Table 3. Band gap of some solids
Material	Eg (eV)
In2FeS4	1.38
Ce3PtIn11	0
Ba2YInSe5	2.31
Hf2InC	0
SmInO3	4.12
In4Te3	0.48
U2Pd2In	0
Ga0.877In0.123As0.112Sb0.888	0.58
Cu0.2Ag0.8InTe2	0.93
CeIn3	0